Ga0.6In1.4Se3 has a 2.09 eV band gap. For indium(III) borate, the band gap is 5.3 eV. Eg(In(PO3)3) = 5.6 eV. Niobium indium carbide (Nb2InC) has a band gap of 0 eV. It is a metal.